AgTlSe2
Gap: 0.72 eV

Ag2HgSnS4
Gap: 1.38 eV

AgHgAsS3
Gap: 1.9 eV

Ag8GeTe6
Gap: 0.43 eV